Energy gap
- Ho₂Al₃Si₂: 0 eV
- cadmium silicon arsenide: 1.55 eV
- titanium monosilicide (TiSi): 0 eV
- Ca₃SiO: 0.87 eV